{"formula": "C8H11Cl2NPtSe (P-1, 293 K)", "source": "measured", "unit cell": "11.6 Å³ per atom"}
{"formula": "Ta2H6C2Se2Cl8O (C2/c, 120 K)", "source": "measured", "unit cell": "19.5 Å³ per atom"}
{"formula": "NdAsO4 (P21/c)", "source": "measured", "unit cell": "b = 7.09 Å"}
{"formula": "H4C5SN4 (Ibam, 298 K)", "source": "measured", "unit cell": "a = 13.15 Å, b = 14.6 Å, c = 6.58 Å, 11.3 Å³ per atom"}
{"formula": "C10H8Br2N2Zn (C2/c, 252 K)", "source": "measured", "unit cell": "13.3 Å³ per atom"}
{"formula": "BaNi12B6 (R-3m)", "source": "measured", "unit cell": "a = 9.69 Å, c = 7.47 Å, 10.7 Å³ per atom"}
{"formula": "K2GeTe4 (P21/c)", "source": "measured", "unit cell": "37.4 Å³ per atom"}
{"formula": "SrIn2Au2 (Pnma, 273 K)", "source": "measured", "unit cell": "a = 8.53 Å, b = 4.6 Å, c = 12.28 Å, 24.1 Å³ per atom"}